| Crystal | Bandgap (eV) |
|---|---|
| YNi₂B₂C | 0 |
| PrB₂Rh₂C | 0 |
| C₁₆H₂₄Br₂Cl₂CuN₂ | 2.09 |
| C₂H₈CdI₂N₄S₂ | 3.83 |
| NbC | 0 |
| KC₆ | 0 |